YbZnSn (P63mc) by measurement -> unit cell a = 4.649 Å, c = 7.476 Å, 23.32 Å³ per atom